Measured properties

According to lab measurements, Ta(ICl)2 (Immm, 295 K) has a unit cell of c = 9.937 Å. According to lab measurements, GeSnPbTe3 (Fm-3m) has a unit cell of a = 6.249 Å. According to lab measurements, NH5PbC6O7S (P-1, 295 K) has a unit cell of 11.38 Å³ per atom. In the laboratory, Tm2Ni2Sn (P4/mbm) shows a unit cell of c = 3.628 Å. According to lab measurements, CsSnBr3 (Pm-3m, powder, cubic perovskite) has a unit cell of a = 5.796 Å. In the laboratory, SrIr2B2 (Fddd) shows a unit cell of c = 10.723 Å. According to lab measurements, CaSi2 (R-3m, 3-layer polytype, powder) has a unit cell of a = 3.825 Å, c = 15.882 Å. According to lab measurements, La3InN (Pm-3m) has a unit cell of a = 5.102 Å.